| Compound | Eg (eV) |
|---|---|
| Sr1.31Pb0.69GeSe4 | 1.65 |
| Ge7Ir3 | 0 |
| Cu2SrGeS4 | 2.8 |
| copper zinc germanium selenide | 1.63 |
| AGGS (AgGaGeS4) | 2.8 |
| Cs2CdGe3Se8 | 2.49 |
| Ge0.825Sn0.175 | 0.38 |
| Sm(FeGe)2 | 0 |
| K3GeS3(OH)(H2O) | 3.7 |
| TlInGe2Se6 | 2.38 |